For dichromium nitride (Cr2N), the forbidden gap is zero. Dysprosium chromite (DyCrO3) exhibits a forbidden gap of around 3.28 eV. The forbidden gap of CrBe12 is 0 eV, as it is metallic. The forbidden gap of chromium metal is 0 eV, as it is metallic.